Bandgap
- KBa2SnS4Cl: 2.3 eV
- CsPbBr2.4Cl0.6: 2.41 eV
- cesium nickel chloride: 3.51 eV
- lead dichloride (PbCl2): 4.88 eV